It takes around 4.94 eV to lift an electron across the gap of K₂HC₃N₃O₃. Take the gap of Li0.9Zn0.1Ge1.9Ga0.1N3 to be 3.72 eV.